Cesium europium chloride (CsEuCl3) is a semiconductor. Its band gap is about 2.91 eV. The band gap of CsAgCdS2 is 2.42 eV. For CsSnCl0.3Br2.7, $E_g$ = 1.87 eV. For Cs2SnI3Br3, the band gap is approximately 1.43 eV. What is the band gap of K2CsSb? It is about 1.0 eV. How wide is the band gap in cesium platinum iodide? It's 1.3 eV.